Band gap
- EuErCuSe3: 1.79 eV
- EuCdGeS4: 2.5 eV
- europium orthoniobate: 4.73 eV
- EuZrS3: 1.09 eV
- trieuropium tetrasulfide: 1.7 eV
- EuIr2Si2: 0 eV